Cs₄Cd(BiCl₆)₂
Bandgap: 3.2 eV

CsIO₂F₂
Bandgap: 4.5 eV

CsHfCuS₃
Bandgap: 1.7 eV

CsSnCl2.7Br0.3
Bandgap: 2.71 eV

cesium auride
Bandgap: 2.5 eV

caesium iodate (CsIO₃)
Bandgap: 4.2 eV

Cs₂Hg₆S₇
Bandgap: 1.63 eV

CsZnErTe₃
Bandgap: 2.12 eV

CsPb2Cl3.57Br1.43
Bandgap: 4.1 eV

Cs2SnCl5.77Br0.23
Bandgap: 4.63 eV